compound	value (measured) [K]
PbF2 (Pnma): Temperature up to which orthorhombic Pnma PbF2 persists at ambient pressure; on heating above it the crystal changes to the cubic fluorite phase	610